Li₂BaGeSe₄ exhibits a band gap of approximately 2.4 eV.

Ti0.77Ge0.23O2 exhibits a band gap of about 3.03 eV.

Another example is Bi₄Ge₃O₁₂, with a band gap of around 4.1 eV.

Cu₂MnGeS₄ is a semiconductor. Its band gap is around 2.21 eV.

$E_g$(Na₂MnGe₂Se₆) = 1.93 eV.

Hf₃Ge₂ is a metal ($E_g$ = 0 eV).

The accepted value for the band gap of Li₂HgGeSe₄ is 2.27 eV.

How wide is the band gap in Ge₂Sb₂Te₅? It's 0.5 eV.

What is the band gap of SrPtGe₃? It has none, as it is a metal.

The conduction band of Nd₄(GeS₄)₃ lies about 2.62 eV above its valence band.